Some typical values of the bandgap are 0.3 eV for As, 1.6 eV for Ga2.5As1.5Se1.5, 0 eV for SrPd2As2, 0.58 eV for Ga0.877In0.123As0.112Sb0.888, 0 eV for BeAu, 0 eV for V3Au, 1.31 eV for Cs2Au2I6, 0.58 eV for Ag3AuTe2, 1.95 eV for RbPAuSe3 and 0.9 eV for Ag3AuSe2.